| Crystal | $E_g$ (eV) |
|---|---|
| K2PdBr4 | 1.82 |
| YbPd2Sn | 0 |